It takes 3.89 eV to lift an electron across the band gap of Li0.062Ni0.938O.

Eg(HgSO4) = 4.13 eV.